ScTlS2 is a semiconductor whose band gap is 1.51 eV.

SrScCuS3 possesses a band gap of 2.24 eV.

The band gap of Co2Sc is 0 eV, as it is metallic.

Sr2ScO3CuS is a wide-gap material with a band gap of 3.17 eV.

The valence and conduction bands of RbSc(SeO3)2 are separated by about 4.9 eV.

La2CuSbS5 exhibits a band gap of around 2.06 eV.

The band gap of CeAuSb2 is 0 eV, as it is metallic.

What is the band gap of ErNi0.96Sb? It is around 0.1 eV.

For TaSb2, the band gap is zero.

The valence and conduction bands of Bi1.5Sb0.5YO4Cl are separated by approximately 2.1 eV.